With a band gap of approximately 0.59 eV, Ba₂Mn₂Sb₂O is a semiconductor.

For Sb0.4Bi0.6SeI, Eg = 1.34 eV.

The band gap of Sr(ZnSb)₂ (0.27 eV) is narrower than that of InSb₂Se₄Br (1.35 eV).

Chromium antimonide (CrSb) is a metal (Eg = 0 eV).

Tb₄GaSbS₉ exhibits a band gap of around 2.44 eV.